Table 8. Bandgap of some solids
Material	E_g (eV)
sodium antimonide	1.1
NaK₃Sn₃Se₈	2.2
NaScTe₂	1.2
cesium sodium indium chloride (Cs₂NaInCl₆)	4.9